{"formula": "Sr2CuTe0.7W0.3O6 (I4/m, calorimetric)", "source": "experimental", "Debye temperature [K]": 436}
{"formula": "ReB2 (P63/mmc, hexagonal ReB2 type, elastic, 295 K)", "source": "experimental", "Debye temperature [K]": 731}
{"formula": "LiGa2Rh (Fm-3m, polycrystal, calorimetric)", "source": "experimental", "Debye temperature [K]": 320}
{"formula": "Hg (R-3m)", "source": "experimental", "Debye temperature [K]": 71.9}
{"formula": "ThC (Fm-3m, calorimetric)", "source": "experimental", "Debye temperature [K]": 262}
{"formula": "CrSi2 (P6222, elastic)", "source": "experimental", "Debye temperature [K]": 793}
{"formula": "NbN (Fm-3m, calorimetric)", "source": "experimental", "Debye temperature [K]": 363}
{"formula": "Fe0.393Ni0.607 (Fm-3m, elastic)", "source": "experimental", "Debye temperature [K]": 437}
{"formula": "ZnFe2O4 (Fd-3m, elastic)", "source": "experimental", "Debye temperature [K]": 518.8}
{"formula": "LiBi (P4/mmm, calorimetric)", "source": "experimental", "Debye temperature [K]": 133}
{"formula": "In4Se3 (Pnnm, elastic)", "source": "experimental", "Debye temperature [K]": 198}
{"formula": "Ba (Im-3m)", "source": "experimental", "Debye temperature [K]": 110}
{"formula": "Bi1.8Pb0.2Pd (I4/mmm, calorimetric)", "source": "experimental", "Debye temperature [K]": 157.9}
{"formula": "ZrC (Fm-3m)", "source": "experimental", "Debye temperature [K]": 699}
{"formula": "Nb (Im-3m, calorimetric)", "source": "experimental", "Debye temperature [K]": 259}
{"formula": "WS2 (C2/m, powder, 2M (monoclinic, 1T' layers), calorimetric)", "source": "experimental", "Debye temperature [K]": 206.7}